Table 8. Band gap of some solids
Material	$E_g$ (eV)
Fe3Si	0
Al(FeB)2	0
FeNiSb6	0.16
Bi2Fe4O9	2.1
Ba3Fe2O5Cu2S2	1.03
In2FeS3.6Se0.4	1.33